The accepted value for the energy gap of CuInGeSe4 is approximately 1.26 eV.

For InP, E_g = 1.35 eV.

Cu0.2Ag0.8InTe2 has an energy gap of around 0.93 eV.

The energy gap of CePt2In7 is 0 eV, as it is metallic.